| Material | Band gap (eV) |
|---|---|
| Tl₂In₂SeS₃ | 2.19 |
| SnS1.88Se0.12 | 2.01 |
| AgZnPS₄ | 2.76 |
| Li₂BaGeS₄ | 3.66 |
| Tl₄Sn₅S₁₂ | 1.51 |
| Zn₅In₂S₈ | 2.84 |